Values from experiment

## LuBi2BrO4 (P4/mmm)
Measured results
unit cell: a = 3.84 Å, c = 9.12 Å, 16.8 Å³ per atom

## NiPSe3 (C2/m)
Measured results
unit cell: a = 6.14 Å

## BiOBr (P4/nmm, powder)
Measured results
unit cell: a = 3.93 Å, c = 8.12 Å

## C7H10N2O2 (P-1, 150 K)
Measured results
unit cell: 8.7 Å³ per atom

## Dy2Hf2O7 (Fm-3m, 298 K)
Measured results
unit cell: a = 5.19 Å

## Bi8Se7 (P-3m1, powder)
Measured results
unit cell: a = 4.22 Å, c = 85.65 Å

## Pr2Fe2Se2O3 (I4/mmm, powder)
Measured results
unit cell: a = 4.05 Å

## K3ScV2O8 (P-3m1, 293 K)
Measured results
unit cell: a = 5.76 Å, c = 7.47 Å, 15.4 Å³ per atom